Table 1. Forbidden gap of some solids
Material	$E_g$ (eV)
FeCo	0
FeP₂	0.37
Al₂(FeSi)₃	0.18
Ca₃Fe₂Cl₂O₅	2.08
PbFe0.5Nb0.5O3	2.67
FeAgO₂	1.82
BiFeWO₆	2.35
La₄FeSb₂S₁₀	1.0
PbFe₁₂O₁₉	2.3
FeNiSb₆	0.16